Forbidden gap
- Ba1.724H2.447Cl: 3.1 eV
- Pb₅(VO₄)₃Cl: 2.99 eV
- CsPbBr0.3Cl2.7: 2.86 eV
- CsHgNCl₂O₃: 3.1 eV